Consider YPdBi, which has an energy gap of about 0.1 eV. Pt2Y3 is a metal, with no energy gap.